Another example is Ni0.5Zn0.5Fe2O4, with an energy gap of about 2.02 eV. Iron monosilicide exhibits an energy gap of about 0.06 eV. FeGa2.466Al0.534's energy gap is about 0.35 eV. Silver difluoride (AgF2) is a semiconductor whose energy gap is 2.2 eV.